Table 2. Band gap of some solids
Material	E_g (eV)
CeRhSi3	0
B6Si	0.5
LaN5Si3	4.5
Yb2AlSi2	0